Values from experiment

Researchers measured Fe3Sn2 (R-3m, at 2 K, by magnetometry, on a single crystal) and found that its direction of the moments is in the basal plane.
When MnP (Pnma, rotating in a double helix, below about 50 K) is measured, the direction of the moments is perpendicular to the 5.92 Å axis.
Researchers measured MnRhP (P-62m, at 2 K, by magnetometry, on a single crystal) and found that its direction of the moments is along c.
Researchers measured YbPd2Sn (Fm-3m, at a low temperature, by neutron diffraction, on a polycrystal) and found that its direction of the moments is along [111].
Researchers measured CoSiTb (P4/nmm, of the Tb moments, at 2 K, by neutron diffraction, on a powder, for Tb) and found that its direction of the moments is in the basal plane.